C (diamond)
Band gap: 5.47 eV

C₂H₈CdI₂N₄S₂
Band gap: 3.83 eV

LuNi₂B₂C
Band gap: 0 eV

C₃H₇NO₂S
Band gap: 4.68 eV

C₁₈H₄₂Bi₂I₉N₃
Band gap: 2.02 eV

VC
Band gap: 0 eV

C₁₄H₈S₂
Band gap: 3.25 eV

C₈H₂₂N₂OBi₂I₈
Band gap: 1.91 eV

KSrCO₃F
Band gap: 6.36 eV

LaPt₂B₂C
Band gap: 0 eV